| Compound | E_g (eV) |
|---|---|
| LaCoAsO | 0 |
| iron diarsenide | 0.2 |
| La₃AsS₅Br₂ | 2.83 |
| rhodium diarsenide (RhAs₂) | 1.15 |
| germanium diarsenide (GeAs₂) | 1.06 |
| InAs0.66P0.34 | 0.7 |
| Tl₂Sn(AsS₃)₂ | 1.68 |
| germanium monoarsenide (GeAs) | 0.8 |
| magnesium arsenide | 2.6 |
| arsenic | 0.3 |